| Material | E_g (eV) |
|---|---|
| Mn2V2O7 | 1.75 |
| MnHg | 0 |
| MnZn(GeN2)2 | 2.6 |
| MnCuSb | 0 |
| MnTe | 1.3 |
| MnSiN2 | 3.5 |